| Material | Band gap (eV) |
|---|---|
| Ca6Sb0.94Bi1.06N2 | 1.1 |
| Y2Ta2O5N2 | 2.2 |
| Hf3N4 | 1.8 |
| Cu3N | 1.75 |